Some typical values of the forbidden gap are 3.51 eV for cesium nickel trichloride (CsNiCl₃), 0 eV for trinickel aluminide, 0 eV for lanthanum nickel carbide (LaNiC₂), 0 eV for trinickel tetraselenide, 0 eV for TiNi₂Sn and 4.7 eV for nickel(II) chloride.